MnSb2Se4
Forbidden gap: 0.31 eV

CrSb2
Forbidden gap: 0.16 eV

Ge8Sb2Te11
Forbidden gap: 0.58 eV

Al0.8Ga0.2Sb
Forbidden gap: 1.49 eV

Sr2InSbO6
Forbidden gap: 4.2 eV

La2CuSbS5
Forbidden gap: 2.06 eV